## Sb2Te2Se (R-3m, at 83 K, by angle-resolved photoemission, on a single crystal)
Experimental results
band topology: strong

## CeP (Fm-3m, at 60 K, by soft X-ray angle-resolved photoemission, on a single crystal)
Experimental results
band topology: trivial

## Mg3Sb2 (P-3m1, by angle-resolved photoemission)
Experimental results
band topology: trivial

## PbSe (Fm-3m, by scanning tunnelling spectroscopy and photoemission, on a single crystal)
Experimental results
band topology: trivial

## PtTe2 (P-3m1, a type-II Dirac semimetal, at about 20 K, by angle-resolved photoemission, on a single crystal)
Experimental results
band topology: touching

## PrAlGe (I41md, a magnetic Weyl semimetal, at 11 K, by angle-resolved photoemission, on a single crystal)
Experimental results
band topology: touching

## PbBi6Te10 (R-3m, by angle-resolved photoemission)
Experimental results
band topology: strong